Sr(ZnGe)2 is a metallic conductor, and has no band gap.

Ge30P16Te8 (E_g = 0.62 eV) is a semiconductor.

PGO is a wide-gap material. Its band gap is approximately 3.2 eV.

RbGaGeS4 exhibits a band gap of 3.26 eV.

For Ag2ZnGeS4, E_g = 2.5 eV.

UPt4Ge12 is metallic, so its band gap is 0 eV.

E_g(Ti0.77Ge0.23O2) = 3.03 eV.

For GeS0.15Se0.85, E_g = 1.21 eV.

Mn0.55Zn0.45GeN2 exhibits a band gap of around 2.6 eV.

Take the band gap of iron germanium sulfide to be approximately 1.36 eV.